compound & method & unit cell \\
\hline
Nb3Pt0.9Rh0.1 (Pm-3n) & experiment & a = 5.153 Å \\
UTePb2O8 (P21/c, 296 K) & experiment & 14.77 Å³ per atom \\
AgH2C2S2N2Cl (P212121, 294 K) & experiment & a = 4.032 Å, b = 8.473 Å, c = 18.368 Å, 15.69 Å³ per atom \\
C3N8 (P63/m, 190 K) & experiment & a = 10.216 Å, c = 5.971 Å, 12.27 Å³ per atom \\
BaCdPF (P4/nmm, powder) & experiment & a = 4.33 Å \\
TiCuNi2 (I4/mmm) & experiment & a = 3.611 Å, c = 7.459 Å \\
Fe2.84Al0.04O4 (Fd-3m) & experiment & a = 8.384 Å \\
SnSb2Te4 (R-3m, powder) & experiment & a = 4.296 Å, c = 41.542 Å \\
NaCdIn2P3O12 (C2/c) & experiment & 12.70 Å³ per atom \\
C26H22O3 (P-1, 298 K) & experiment & 9.93 Å³ per atom \\
FeO (Fm-3m) & experiment & a = 4.332 Å, 10.16 Å³ per atom \\
Zr2H16SN3O6F9 (C2/m) & experiment & 9.04 Å³ per atom \\
BPH21C6N3 (Cc, 158 K) & experiment & 8.66 Å³ per atom \\
Y3Ni13B2 (P6/mmm, powder, 1.8 K) & experiment & a = 4.952 Å, c = 10.906 Å \\
KPrPdO3 (C2/m, 294 K) & experiment & a = 13.262 Å, b = 3.958 Å, c = 7.386 Å \\
NbFeSi (Pnma, powder) & experiment & c = 7.195 Å \\
Mo8O23 (P2/c) & experiment & 14.21 Å³ per atom \\
Sr2ZnO2Cu2Se2 (I4/mmm, powder, tetragonal Sr2Mn3Sb2O2 type, 298 K) & experiment & a = 4.067 Å, c = 18.385 Å \\
NiAs2 (Pnnm) & experiment & a = 4.758 Å, b = 5.795 Å, c = 3.544 Å, 16.29 Å³ per atom \\
NdSb (Fm-3m) & experiment & a = 6.338 Å, 31.82 Å³ per atom \\
Sr7Au3 (P63mc) & experiment & a = 11.07 Å, c = 7.161 Å, 38.00 Å³ per atom \\
Nd(Al5Fe)2 (Cmcm, powder, 295 K) & experiment & a = 9.015 Å, b = 10.216 Å, c = 9.079 Å \\
SmNi4P2 (Pnnm) & experiment & a = 10.759 Å, b = 14.185 Å, c = 3.744 Å, 13.60 Å³ per atom \\
LaVH2I4O15 (P21, 293 K) & experiment & 14.03 Å³ per atom \\